Band gap
- U₃Sb₄Rh₃: 0 eV
- MoRh₂: 0 eV
- CeRh₂Si₂: 0 eV
- Rh₃Y: 0 eV